Another example is K2HC3N3O3, with a forbidden gap of around 4.94 eV.

K2Ag2SnS4 has a forbidden gap of 2.66 eV.